Cu3AsS4 is a semiconductor. Its band gap is 1.24 eV. Cs2InP2S7 is a wide-gap material with a band gap of 3.24 eV.